RbSb
Band gap: 0.88 eV

RbOs2O6
Band gap: 0 eV

RbZn2BO3Cl2
Band gap: 6.26 eV

RbEr2AsS7
Band gap: 2.42 eV

Rb2ZrCl4Br2
Band gap: 3.78 eV

Rb7Sb3Cl16
Band gap: 3.27 eV

Rb6Ta4S25
Band gap: 2.35 eV

RbTaN2
Band gap: 2.5 eV

RbPb2Cl5
Band gap: 4.83 eV

Rb3Na(MoO4)2
Band gap: 4.84 eV